For Nb₂PdSe₅, the gap is zero.

The gap is 1.25 eV in InSe, against 0.28 eV in Pb0.975Na0.025Se0.5S0.25Te0.25.

The accepted value for the gap of CdSe is around 1.74 eV.

For NbSe₃, the gap is zero.

Cu1.1Al0.9Se1.9 exhibits a gap of 2.61 eV.